For Nb2Se3, the band gap is zero.

The band gap of BaNb2O6 is 3.77 eV.